Laboratory data

| composition | value [deg], experimental |
|---|---|
| Sr3Ru2O7 (Ccce, surface, (001) face, double-layered Ruddlesden-Popper, 86 K): tilt angle of surface RuO6 octahedra (rigid octahedra assumed) | 2.6 |